K2Sn2S8
Band gap: 2.16 eV

Cs2SnCl5.11Br0.89
Band gap: 4.42 eV

Cu2Sn0.5Si0.5S3
Band gap: 1.4 eV

Cu2HgSnS4
Band gap: 0.9 eV

Nb4Sn
Band gap: 0 eV

K2HgSnSe4
Band gap: 2.01 eV

NbSn2
Band gap: 0 eV

Li2BaSnSe4
Band gap: 2.18 eV

Rb2SnCl6
Band gap: 4.42 eV

Au5Sn
Band gap: 0 eV